The bandgap of La5Si3 is 0 eV, as it is metallic.

SrCdSiS4's bandgap is approximately 3.61 eV.

TbCo9Si4 has a bandgap of 0 eV. It is a metal.

For Mn5Si3, the bandgap is zero.